Experimental results

[lab-measured] Li0.6CoO2 (R-3m): unit cell = a = 2.811 Å, c = 14.35 Å
[lab-measured] AgH6C6O4Cl (Cmcm, 158 K): unit cell = a = 8.1 Å, b = 7.902 Å, c = 11.739 Å, 10.44 Å³ per atom
[lab-measured] TaMo (Im-3m): unit cell = a = 3.21 Å
[lab-measured] CeIrAl4Si2 (P4/mmm, 295 K): unit cell = a = 4.233 Å, c = 8.035 Å